Ir4Si10Y5 is a metal, with no band gap.

What is the band gap of Ir? It has none, as it is a metal.

CaIr2 has no band gap: it is a metal.

Mo7Ir3 has a band gap of 0 eV. It is a metal.

U3Ir is a metal, with no band gap.

Ti3Ir has a band gap of 0 eV. It is a metal.

Ca3Ir4Ge4 has no band gap: it is a metal.

IrAs2 is a semiconductor with a band gap of 1.0 eV.

YIr2Si2 has no band gap: it is a metal.

The band gap of IrZn2 is 0 eV, as it is metallic.